Vanadium trialuminide (VAl₃) is a metallic conductor, and has no band gap.

CeAl₃Ni₂ has a band gap of 0 eV. It is a metal.